Table 9. Gap of some solids
Material	Eg (eV)
ZrRuAs	0
BaHf0.45Zr0.55S3	1.88
BaZr0.96Fe0.04O3	3.4
Zr3Al3C5	0
ZrGe	0
ZrNb6	0